Reported measurements

formula, source, unit cell
"NaBH4 (P-421c, powder, 10 K)", measured, "a = 4.33 Å, c = 5.87 Å"
ScNi2Sn (Fm-3m), measured, "a = 6.23 Å, 15.1 Å³ per atom"
Cu0.93Sb0.07 (Fm-3m), measured, a = 3.68 Å
NdGa2Ni (Cmmm), measured, "a = 4.19 Å, b = 17.56 Å, c = 4.13 Å, 19.0 Å³ per atom"
Ir0.5Os0.5 (P63/mmc), measured, "a = 2.73 Å, c = 4.36 Å"
"Nd2Co12As7 (P63/m, powder, 298 K)", measured, "a = 9.44 Å, c = 3.79 Å"
"CuC6N8H10Cl4 (P21/c, 150 K)", measured, 11.6 Å³ per atom
"PdF4 (Fdd2, powder, 296 K)", measured, a = 9.37 Å
"Ce0.23Co4Sb11.6Sn0.4 (Im-3, filled skutterudite, 298 K)", measured, a = 9.05 Å
"Mg1.4Ni0.6SiO4 (Pnma, 295 K)", measured, c = 4.74 Å
"GdH3(CO2)3 (R3m, powder)", measured, "a = 10.48 Å, c = 3.99 Å"
"In1.826Sn0.174O3.057 (Ia-3, nanostructure)", measured, a = 10.13 Å
HoPt2 (Fd-3m), measured, "a = 7.59 Å, 18.2 Å³ per atom"
"SnH6C2S (P41212, 298 K)", measured, "a = 9.72 Å, c = 17.39 Å, 13.7 Å³ per atom"
"C20H12FeN8Pt (P-1, 200 K)", measured, 11.3 Å³ per atom
"Ni3N (P6322, powder)", measured, "a = 4.59 Å, c = 4.33 Å"
"TmAl2.997Cr0.003B4O12 (R32, 300 K)", measured, a = 9.27 Å
HoTlPd (P-62m), measured, "a = 7.73 Å, c = 3.72 Å, 21.4 Å³ per atom"
"La(IO3)3 (Cc, powder, alpha, monoclinic, 300 K)", measured, "a = 12.57 Å, b = 7.1 Å, c = 27.69 Å"
"Sn2Pt (Fm-3m, polycrystal)", measured, a = 6.43 Å
"C28H16S2 (P21/c, 113 K)", measured, "a = 12.34 Å, b = 4.75 Å, c = 16.95 Å"
Li2SO4 (P21/c), measured, 11.7 Å³ per atom
InHg (R-3m), measured, c = 13.07 Å
Rb2NiO2 (I4/mmm), measured, "a = 4.17 Å, c = 13.15 Å, 22.8 Å³ per atom"
RbLaS2 (R-3m), measured, c = 22.93 Å
MgZnAg2 (Fm-3m), measured, "a = 6.45 Å, 16.8 Å³ per atom"
"LiBaCoF6 (P21/c, powder)", measured, a = 5.51 Å
"CsAs4F13 (I-4, 200 K)", measured, "a = 9.57 Å, c = 6.73 Å, 17.1 Å³ per atom"
Zn2AsHO5 (Pnnm), measured, "a = 8.34 Å, b = 8.57 Å, c = 6.08 Å, 12.1 Å³ per atom"
C11F7 (C2/m), measured, 12.5 Å³ per atom
TiPt3 (P-3m1), measured, "a = 5.49 Å, c = 15.67 Å, 14.6 Å³ per atom"
"Ho3Sc2Al3O12 (Ia-3d, powder, cubic garnet, 300 K)", measured, a = 12.33 Å